What is the forbidden gap of Zr5Pt3? It has none, as it is a metal. CePt2Si2 is metallic, so its forbidden gap is 0 eV. GePt is metallic, so its forbidden gap is 0 eV. SrPt2Bi2 is a metallic conductor, and has no forbidden gap. It takes 2.3 eV to lift an electron across the forbidden gap of lithium platinate (Li2PtO3). For La3Pt4, the forbidden gap is zero.